Table 6. Bandgap of some solids
Material	E_g (eV)
LaBi2ClO4	2.79
BiOF	3.6
CuBiSCl2	1.44
BiGdO3	2.25
Bi4O5I2	2.18
Cs2BiAgBr6	2.19
SrBi2Nb2O9	3.43
BiI3	1.7
PbBi2O6	1.92
BiOBr0.625I0.375	1.84